Cd2Os2O7 is a narrow-gap material whose band gap is 0.08 eV.

Another example is CdMoTeO6, with a band gap of approximately 3.59 eV.

The valence and conduction bands of Cd0.2995Hg0.7005Te are separated by around 0.23 eV.

The conduction band of CdAlInS4 lies 3.2 eV above its valence band.

Another example is CsCdAuS2, with a band gap of approximately 3.06 eV.

With a band gap of 1.3 eV, CdCr2Se4 is a semiconductor.